Band gap
- Bi₂Pd: 0 eV
- BGO: 4.1 eV
- Ba₂Bi₃: 0 eV
- Bi₂O₃ (α): 2.85 eV
- BiPt: 0 eV
- Sr3.00N0.97O0.050Bi1.060: 0.89 eV
- bismuth(III) iodide (BiI₃): 1.7 eV
- GdBi₂ClO₄: 2.34 eV
- Ba3Sn0.87Bi2.13Se8: 0.79 eV
- bismuthyl fluoride (BiOF): 3.6 eV